Ag2Ta4O11
Band gap: 3.9 eV

BiRhO3
Band gap: 1.3 eV